With a forbidden gap of 4.37 eV, LiIO3 is a wide-gap material.

Take the forbidden gap of Li2CdSnS4 to be 3.26 eV.

LiMgBi has a 0.4 eV forbidden gap.

Li2GeTeO6 exhibits a forbidden gap of 4.65 eV.

LiMgP is known to have a forbidden gap of 2.43 eV.

The forbidden gap is 3.8 eV in Rb2LiVO4, against 3.76 eV in Li2CdSiS4.

What is the forbidden gap of BiLi? It has none, as it is a metal.

The forbidden gap in Li2B4O7 amounts to 10.1 eV.

LiI is characterized by a forbidden gap of 6.1 eV.